The band gap is 0.58 eV for KPbBiSe3 and 1.88 eV for KEuPSe4.